Reported measurements

C7H22I7N3Pb2 (Cc, 250 K) | experimental | unit cell 16.02 Å³ per atom
CoFeMnSi (F-43m, powder, 300 K) | experimental | unit cell a = 5.654 Å
PrCo4Al (P6/mmm, 295 K) | experimental | unit cell a = 5.075 Å, c = 4.043 Å
BiAlTeO6 (P312) | experimental | unit cell a = 5.067 Å, c = 4.992 Å